Laboratory data

Task: give the experimental result for Eu2Si3Ni8 (P42/nmc).
Answer: unit cell a = 9.98 Å, c = 7.49 Å, 14.3 Å³ per atom

Q: What unit cell has been measured for CrReO4 (C2/m)?
A: 10.2 Å³ per atom.

Task: give the experimental result for CaTiF5 (C2/c, 293 K).
Answer: unit cell 14.9 Å³ per atom

Q: What unit cell has been measured for Mn5Si0.7P0.3B2 (I4/mcm, 295 K)?
A: a = 5.59 Å, c = 10.45 Å.